The energy gap in Cs₂PtCl₆ amounts to 2.16 eV.

Pb₂Pd(SeO₃)₂Cl₂'s energy gap is 1.96 eV.

The accepted value for the energy gap of Cs₂NaBiCl₆ is 3.42 eV.

NiCl₂'s energy gap is approximately 4.7 eV.

For CsSnBr2.01Cl0.99, $E_g$ = 2.1 eV.

Cs₂In₂Cl₆ has a 3.0 eV energy gap.

CeRu₂Si₂ is a metal, with no energy gap.

CeZn₃P₃ has a 0.37 eV energy gap.

CeRhGe₃ is a metallic conductor, and has no energy gap.

CeCoGe₃ has an energy gap of 0 eV. It is a metal.